SnTaS2 is a metal (Eg = 0 eV). Ta2Si is a metal, with no band gap. The band gap of (TaSe4)2I is 0.26 eV. It takes about 3.55 eV to lift an electron across the band gap of TaAgSe2O7. TaGe2 is a metallic conductor, and has no band gap. The band gap of Hg2Ta2O7 is 1.8 eV. For Ta3Pd3Te14, the band gap is zero. Ag2Ta4O11 is a wide-gap material whose band gap is about 3.9 eV. For TbTaO4, Eg = 4.0 eV. The valence and conduction bands of ZnTa2O6 are separated by 4.36 eV.